Measured properties

## PbTe0.1Se0.9 (Fm-3m, subtracted, 295 K)
Experimental results
thermal conductivity: 1.2 W/(m K)

## GaN (P63mc, 295 K)
Experimental results
thermal conductivity: 253 W/(m K)

## Mg2Si (Fm-3m, 300 K)
Experimental results
thermal conductivity: 8.2 W/(m K)

## Pb0.8Sn0.2Te0.4Se0.6 (Fm-3m, subtracted, 295 K)
Experimental results
thermal conductivity: 0.65 W/(m K)

## CsPb2Cl5 (I4/mcm, film, 295 K)
Experimental results
thermal conductivity: 0.4 W/(m K)

## Cu2ZrS3 (R3, 3-layer polytype, polycrystal, 92.5% dense, 295 K)
Experimental results
thermal conductivity: 0.83 W/(m K)

## EuMg2Bi2 (P-3m1, polycrystal, subtracted, 305 K)
Experimental results
thermal conductivity: 3.9 W/(m K)

## Pb0.1Sn0.9Te0.7Se0.3 (Fm-3m, subtracted, 295 K)
Experimental results
thermal conductivity: 0.92 W/(m K)

## GaSe (P-6m2, in the basal plane, 300 K)
Experimental results
thermal conductivity: 16 W/(m K)

## BaGa2GeSe6 (R3, along c, 298 K)
Experimental results
thermal conductivity: 0.76 W/(m K)

## Ba3Sr7(SnO3)10 (Pnma, 300 nm, 295 K)
Experimental results
thermal conductivity: 2.8 W/(m K)

## PbTe0.4Se0.6 (Fm-3m, subtracted, 295 K)
Experimental results
thermal conductivity: 0.79 W/(m K)